{"formula": "Bi(BO2)3 (C2, 293 K)", "source": "experimental", "elastic constant C66 [GPa]": 66.9}
{"formula": "NbP (I41md, tetragonal non-centrosymmetric, 77 K)", "source": "experimental", "elastic constant C66 [GPa]": 200}
{"formula": "TmVO4 (I41/amd)", "source": "experimental", "elastic constant C66 [GPa]": 16}
{"formula": "MgSiO3 (Pnma, orthorhombic perovskite (Pbnm), (Pbnm setting, 300 K)", "source": "experimental", "elastic constant C66 [GPa]": 200}
{"formula": "SiO2 (P42/mnm)", "source": "experimental", "elastic constant C66 [GPa]": 321}
{"formula": "Co2SiO4 (Pnma)", "source": "experimental", "elastic constant C66 [GPa]": 46.7}
{"formula": "Mg2SiO4 (Pnma, at 300 K, on a single crystal)", "source": "experimental", "elastic constant C66 [GPa]": 65.2}
{"formula": "YVO4 (I41/amd, zircon, 300 K)", "source": "experimental", "elastic constant C66 [GPa]": 16.2}
{"formula": "Si3N4 (P63)", "source": "experimental", "elastic constant C66 [GPa]": 119}
{"formula": "GeO2 (P3221)", "source": "experimental", "elastic constant C66 [GPa]": 21.5}
{"formula": "YMnO3 (P63cm, hexagonal, 4 K)", "source": "experimental", "elastic constant C66 [GPa]": 59.4}
{"formula": "CeRhIn5 (P4/mmm, tetragonal HoCoGa5 type, 300 K)", "source": "experimental", "elastic constant C66 [GPa]": 41.8}
{"formula": "LuPO4 (I41/amd)", "source": "experimental", "elastic constant C66 [GPa]": 21.7}
{"formula": "HgCl (I4/mmm)", "source": "experimental", "elastic constant C66 [GPa]": 12.85}
{"formula": "TmPO4 (I41/amd, zircon)", "source": "experimental", "elastic constant C66 [GPa]": 16}
{"formula": "YNi2B2C (I4/mmm, 77 K)", "source": "experimental", "elastic constant C66 [GPa]": 140}
{"formula": "SiO2 (P43212)", "source": "experimental", "elastic constant C66 [GPa]": 25.7}
{"formula": "GaN (P63mc, wurtzite, 303 K)", "source": "experimental", "elastic constant C66 [GPa]": 115.1}
{"formula": "Gd2SiO5 (P21/c)", "source": "experimental", "elastic constant C66 [GPa]": 82.7}
{"formula": "AlPO4 (P3121)", "source": "experimental", "elastic constant C66 [GPa]": 27.9}
{"formula": "GaSe (P-6m2)", "source": "experimental", "elastic constant C66 [GPa]": 35}
{"formula": "AlPO4 (P3221)", "source": "experimental", "elastic constant C66 [GPa]": 28.4}
{"formula": "ZnF2 (P42/mnm)", "source": "experimental", "elastic constant C66 [GPa]": 80.7}
{"formula": "GdScO3 (Pnma)", "source": "experimental", "elastic constant C66 [GPa]": 103}